Li2ZnGeSe4 is a semiconductor whose band gap is 2.5 eV.

Lithium aluminum diselenide possesses a band gap of 3.6 eV.

LiH3(SeO3)2 (E_g = 4.9 eV) is a wide-gap material.

For lithium bismuthide (Li3Bi), E_g = 0.7 eV.